Reported measurements

formula & method & ordered moment [μB] \\
\hline
CrN (Fm-3m, in the orthorhombic phase below the Néel point, by neutron diffraction, for Cr) & experiment & 2.4 \\